The bandgap of Ti₄Ir₂O is 0 eV, as it is metallic.

RbTiPO₅ is a wide-gap material with a bandgap of about 3.35 eV.

Ti₂In₅ has a bandgap of 0 eV. It is a metal.

Another example is YTOS, with a bandgap of around 1.9 eV.

For OsTi, the bandgap is zero.

Pb0.67La0.22TiO3 has a 3.26 eV bandgap.